HfRhGe (P-62m, powder) was studied experimentally, and its unit cell equals a = 6.591 Å, c = 3.882 Å.
Ce2BiO2 (I4/mmm, powder) was studied experimentally, and its unit cell equals a = 4.034 Å.
C2H2ON3 (P21/c, 296 K) was studied experimentally, and its unit cell equals 10.34 Å³ per atom.
LaF3 (P-3c1) was studied experimentally, and its unit cell equals a = 7.2 Å, c = 7.376 Å, 13.80 Å³ per atom.
Cs7O (P-6m2) was studied experimentally, and its unit cell equals a = 16.244 Å, c = 9.145 Å, 87.07 Å³ per atom.
Co2.16Sc0.84SbO6 (R3) was studied experimentally, and its unit cell equals a = 5.225 Å, c = 14.017 Å.
CuH4SeO5 (P212121) was studied experimentally, and its unit cell equals a = 6.666 Å, b = 7.373 Å, c = 9.169 Å, 10.24 Å³ per atom.
Nb0.6Ta0.4S2 (R3m, 3-layer polytype) was studied experimentally, and its unit cell equals a = 3.342 Å, c = 17.86 Å.
As measured, Gd1.34Y0.66O3 (Ia-3) is found to have a unit cell of a = 10.723 Å.
K2TeO3 (P-3) was studied experimentally, and its unit cell equals a = 6.279 Å, c = 7.069 Å, 20.11 Å³ per atom.
ScCo3B2 (P6/mmm) was studied experimentally, and its unit cell equals a = 4.864 Å, c = 2.997 Å, 10.23 Å³ per atom.
As measured, ZrB2 (P6/mmm, powder, 300 K) is found to have a unit cell of a = 3.168 Å, c = 3.531 Å.
CsTaTeO6 (Fd-3m, powder, cubic defect pyrochlore) was studied experimentally, and its unit cell equals a = 10.299 Å.
As measured, YbCo2Si2 (I4/mmm, powder, 295 K) is found to have a unit cell of c = 9.689 Å.
Nd0.4Sm0.4Eu0.4Gd0.4Dy0.4Zr2O7 (Fd-3m, pyrochlore) was studied experimentally, and its unit cell equals a = 10.57 Å.
As measured, Nb0.7Ti0.3Se2 (P-3m1) is found to have a unit cell of a = 3.491 Å, c = 6.157 Å.